C22H14 (P-1) (Eg = 1.78 eV) is a semiconductor. LiH3(SeO3)2 is a wide-gap material with a band gap of about 4.9 eV. KH2PO4's band gap is 7.0 eV. It takes about 5.15 eV to lift an electron across the band gap of In(OH)3. C28H20F4N6 has a band gap of 0.81 eV. For Mn3As2H26S8N10, Eg = 2.46 eV. Another example is GdBrH2, with a band gap of around 2.66 eV. CH6BF4N3 has a band gap of 6.42 eV. For C14H8S2, Eg = 3.25 eV. C5H6IN3O2's band gap is 2.53 eV.